Table 4. Band-gap energy of some solids
Material	E_g (eV)
Rb3Sb2Br9	2.48
FeSb2Te	0.27
ScAu	0
ScVO4	3.49